The conduction band of LiSi2N3 lies 6.4 eV above its valence band.

How wide is the bandgap in CuH3C4IN? It's about 2.28 eV.

MnSiN2's bandgap is 3.5 eV.

For LiMgN, E_g = 3.3 eV.

It takes around 2.5 eV to lift an electron across the bandgap of KTaN2.

LaZrO2N exhibits a bandgap of about 2.8 eV.